Some typical values of the forbidden gap are 0.37 eV for triniobium octabromide (Nb3Br8) and 3.71 eV for H4Pb3C4Br4O4.